| Compound | Bandgap (eV) |
|---|---|
| La2PbSe4 | 1.26 |
| Pb9As4S15 | 1.6 |
| TlPb2Br0.5I4.5 | 2.39 |
| LaPb3 | 0 |